Some typical values of the forbidden gap are 4.4 eV for CaSnO3, 5.6 eV for LaAlO3, 3.6 eV for Ca3WO6 and 4.2 eV for CsIO3.